E_g(cesium monoxide (Cs2O)) = 2.0 eV.

What is the band gap of dicalcium stannate? It is 5.05 eV.

The band gap of BiMn2O5 is approximately 1.2 eV.

What is the band gap of Ba3In2O5Cu2S0.5Se1.5? It is approximately 1.44 eV.

Cerium scandate (CeScO3) has a band gap of about 2.91 eV.

Ba3Sc0.5In1.5O5Cu2S2's band gap is approximately 2.09 eV.

Another example is zirconium(IV) silicate (ZrSiO4), with a band gap of 6.5 eV.

The band gap in dicopper oxide (Cu2O) amounts to approximately 2.1 eV.

The valence and conduction bands of holmium orthoniobate (HoNbO4) are separated by 4.93 eV.

Strontium monoaluminate (SrAl2O4) is known to have a band gap of 6.5 eV.